RbSc(SeO₃)₂ ($E_g$ = 4.9 eV) is a wide-gap material. The band gap in Ca₄Bi₆O₁₃ amounts to about 2.82 eV.